BaY2NiO5 is known to have a forbidden gap of 2.3 eV. Take the forbidden gap of BaSe to be 3.7 eV. Ba2YTaO6 is known to have a forbidden gap of 4.6 eV. BaSr2Sc2Cu2S2O5 is known to have a forbidden gap of 3.21 eV. E_g(Ba0.928Ca0.072Si2) = 1.17 eV. Cu2BaSnSeS3 is a semiconductor. Its forbidden gap is around 1.8 eV. CsBaAsS4 possesses a forbidden gap of approximately 2.91 eV. BaTiO3 has a forbidden gap of about 3.22 eV. The forbidden gap in BaTeO3 (P21/m) amounts to approximately 3.7 eV. Take the forbidden gap of Ba3Lu4O9 to be about 5.64 eV.